Table 9. Bandgap of some solids
Material	$E_g$ (eV)
Tl₂Ge₂S₅	2.6
Ag₂GeO₃	1.8
Cu2.06Zn1.02Ge0.57Si0.41Se4	1.54
AlGe₂	0